Table 1. Band-gap energy of some solids
Material	$E_g$ (eV)
EuV2BiO8	2.64
sodium bismuthate(V)	2.6
Bi2Pd	0
bismuth zirconate (Bi2Zr2O7)	2.27
Tl3Bi3(PS4)4	1.88
Bi2K	0